Experimental results

TiC (Fm-3m): Critical temperature of the miscibility gap in rock-salt TiC-HfC solid solutions: above it Hf replaces Ti in any proportion, below it the alloy unmixes into Ti-rich and Hf-rich carbides by measurement -> value 1780 degrees C